Measured properties

When GeSb6Te10 (R-3m, powder) is measured, the unit cell is a = 4.261 Å, c = 102.12 Å.

When ZnTe (F-43m) is measured, the unit cell is a = 6.1 Å.

Researchers measured Ba2LaNbO6 (C2/m, 300 K) and found that its unit cell is 15.61 Å³ per atom.

Researchers measured C8H6Br2HgN4 (P21/c, 296 K) and found that its unit cell is 13.53 Å³ per atom.

Researchers measured Na9Mn3P8O28F (P-1, 293 K) and found that its unit cell is 12.09 Å³ per atom.

When NbAs2 (C2) is measured, the unit cell is 17.89 Å³ per atom.

When Fe2CoGe (F-43m, polycrystal, 295 K) is measured, the unit cell is a = 5.76 Å.

When ScCuO2 (P63/mmc, 290 K) is measured, the unit cell is a = 3.215 Å, c = 11.386 Å, 12.74 Å³ per atom.

When BaTl3Au (I4/mmm) is measured, the unit cell is a = 4.86 Å, c = 12.18 Å.

Researchers measured Mg0.9775Li0.0225 (P63/mmc) and found that its unit cell is a = 3.208 Å, c = 5.205 Å.

When Zr2Cr4Si5 (Ibam) is measured, the unit cell is a = 7.635 Å, b = 16.125 Å, c = 5.001 Å.

When LiSn (I41/amd) is measured, the unit cell is a = 4.387 Å, c = 25.511 Å.

Researchers measured K2C2H2N8O5 (Pnna, 153 K) and found that its unit cell is a = 24.506 Å, b = 8.028 Å, c = 4.704 Å.

When Pd0.83296Ag0.16704 (Fm-3m, film) is measured, the unit cell is a = 3.928 Å.

When Zr2InNi2Sb (F-43m) is measured, the unit cell is a = 6.101 Å.

When UNiAl (P-62m) is measured, the unit cell is a = 6.751 Å.

When Y1.84Er0.14Zr0.02O3 (Ia-3, doped, cubic yttria (bixbyite)) is measured, the unit cell is a = 10.596 Å.

When TlCu6S4 (I4/mmm, powder, 300 K) is measured, the unit cell is c = 24.178 Å.

Researchers measured Tm4CdPt (F-43m, powder) and found that its unit cell is a = 13.427 Å.

When H5C5BrN2 (P21, 100 K) is measured, the unit cell is 11.35 Å³ per atom.

Researchers measured Sr3SiO5 (P4/ncc) and found that its unit cell is a = 6.934 Å, c = 10.72 Å, 14.32 Å³ per atom.

Researchers measured C10H10N2O2 (P21/c, 150 K) and found that its unit cell is a = 8.901 Å, b = 7.666 Å, c = 6.984 Å.

Researchers measured CrCuS2 (R3m) and found that its unit cell is a = 3.482 Å, c = 18.686 Å, 16.35 Å³ per atom.

Researchers measured Cu1.11Mn0.90As0.99 (P4/nmm) and found that its unit cell is a = 3.809 Å, c = 6.334 Å.

Researchers measured C20H14CuO10 (P-1, 293 K) and found that its unit cell is 9.48 Å³ per atom.

When SnPSe3 (Pc, 173 K) is measured, the unit cell is a = 6.814 Å, b = 7.717 Å, c = 11.694 Å.

Researchers measured SnO (Cmc21) and found that its unit cell is a = 5 Å, b = 5.72 Å, c = 11.12 Å, 19.88 Å³ per atom.

Researchers measured PH3O4 (P212121, 295 K) and found that its unit cell is a = 4.587 Å, b = 8.423 Å, c = 14.265 Å, 8.61 Å³ per atom.

When V7O13 (P-1) is measured, the unit cell is c = 11.115 Å.

When Sr2Bi2O5 (Pnma) is measured, the unit cell is a = 14.293 Å, b = 6.172 Å, c = 7.651 Å.

Researchers measured C6H12ON4S (P-1, 100 K) and found that its unit cell is 9.28 Å³ per atom.

When H3C2Cl3 (P21/c, 100 K) is measured, the unit cell is 15.61 Å³ per atom.